Another example is CuIn5Se8, with a forbidden gap of 1.32 eV. Ba2GaSe4 is characterized by a forbidden gap of approximately 1.63 eV. The conduction band of AgAlP2Se6 lies 2.42 eV above its valence band. Eg(Rb2Ag2GeSe4) = 1.83 eV.